The accepted value for the band gap of LaFS0.11Se0.89 is about 2.23 eV.

Ti2S is a metal, with no band gap.